With a band gap of around 2.18 eV, Li₃GaP₂ is a semiconductor.

Li₂SrTa₂O₇ is a wide-gap material whose band gap is about 3.9 eV.